Table 5. Band gap of some solids
Material	E_g (eV)
MgSiN2	5.6
LiGe2N3	4.16
C16H22Br6F2N2Sn	2.58
Ca5As2(NH)2	2.01
LuN	1.6
SmHfO2N	2.85
Li3CaMnN3	1.19
LaZrO2N	2.8
Ba2Si5N8	4.43
Y3Si5N9O	4.0